The band gap is 0 eV for PbTl2, 3.9 eV for KPb2C2O6F, 0.28 eV for Pb0.91Ge0.09Se and 1.32 eV for Pb5Sb4S11.